Some typical values of the bandgap are 0.4 eV for zinc tin antimonide, 3.02 eV for ZnGa2GeN4, 0 eV for zinc metal (Zn) and 0 eV for AuZn.